With a bandgap of around 3.84 eV, La3WO6Cl3 is a wide-gap material. For B2LaRh3, the bandgap is zero.